Values from experiment

- CoCu2SnSe4 (I-42m): unit cell (measured) a = 5.668 Å, c = 11.315 Å, 22.72 Å³ per atom